| compound | optical gap [eV], experimental |
|---|---|
| Bi2Se3 (R-3m, onset of interband absorption in infrared transmittance, 295 K) | 0.29 |
| C5H6IN3O2 (P212121, UV-Vis transmission cutoff) | 2.53 |
| K3Ta3(BO6)2 (P-62m, at an unstated temperature) | 4.2 |
| In1.96W0.04O3 (Ia-3, film, UV-visible transmission) | 3.78 |
| Sr2PbO4 (Pbam, roughly, at room temperature, by diffuse reflectance, on a powder) | 1.75 |
| WSe2 (P-6m2, film, 2 layers, photoluminescence) | 1.55 |
| InAgO2 (R-3m, film, optical absorption) | 4.4 |
| MgTa2O6 (P42/mnm, at an unstated temperature, from the absorption edge in transmission, on a single crystal) | 4.28 |